Bandgap
- Zn0.59Be0.41Se: 3.64 eV
- Be: 0 eV
- Be0.6Zn0.4O: 5.01 eV
- Cd0.97Be0.03Te: 1.61 eV
- BeS: 5.5 eV
- Be22Mo: 0 eV